The band gap of SiC (α) is around 3.0 eV. Lanthanum nickel carbide is a metallic conductor, and has no band gap. Hafnium indium carbide (Hf2InC) is a metal, with no band gap. What is the band gap of yttrium dicarbide (YC2)? It has none, as it is a metal. Ti2AlC is metallic, so its band gap is 0 eV. Ta4AlC3 is a metal (E_g = 0 eV). E_g(C16H22Br6F2N2Sn) = 2.58 eV. Dilanthanum tricarbide is metallic, so its band gap is 0 eV. The conduction band of AgH3C4IN lies about 2.92 eV above its valence band. Mo3Al2C is a metal, with no band gap.